Bi₂Ti₂O₇ is characterized by a band gap of around 3.0 eV. The band gap is 2.81 eV in Ti0.95Zr0.05O2, against 0.5 eV in LaBiSSeO. The accepted value for the band gap of Nb₃O₇F is 3.39 eV.